Laboratory data

In the laboratory, GaFe3 (Pm-3m) shows a unit cell of a = 3.701 Å, 12.67 Å³ per atom.

In the laboratory, Li2Pt (P6/mmm) shows a unit cell of a = 4.186 Å, c = 2.661 Å, 13.46 Å³ per atom.

According to lab measurements, CH (P21/c, 120 K) has a unit cell of 8.31 Å³ per atom.

According to lab measurements, GdIn (P4/mmm) has a unit cell of a = 3.83 Å, c = 3.64 Å, 26.70 Å³ per atom.

According to lab measurements, NdFeAsO (P4/nmm, powder, 293 K) has a unit cell of a = 3.971 Å, c = 8.566 Å.

In the laboratory, Ni0.587Pt0.413 (Fm-3m) shows a unit cell of a = 3.72 Å.

According to lab measurements, FeCo2Ge (Fm-3m, polycrystal) has a unit cell of a = 5.751 Å.

In the laboratory, CaPbF6 (Fm-3m) shows a unit cell of a = 8.476 Å.

According to lab measurements, K2ZnS2 (Ibam, powder, 300 K) has a unit cell of b = 12.578 Å.

According to lab measurements, H4SNO4 (P21/c, 118 K) has a unit cell of 9.40 Å³ per atom.

In the laboratory, C4H5NO (P21, 100 K) shows a unit cell of 9.21 Å³ per atom.

In the laboratory, ThS (Fm-3m) shows a unit cell of a = 5.671 Å, 22.80 Å³ per atom.